Table 1. Band gap of some solids
Material	Eg (eV)
LaNb₃O₉	3.22
La₃AsS₅Br₂	2.83